HfGe
Band gap: 0 eV

Y5Ge3
Band gap: 0 eV